What is the bandgap of Pb2Rh? It has none, as it is a metal. For Pb0.94Sn0.06Se0.94Te0.06, Eg = 0.16 eV.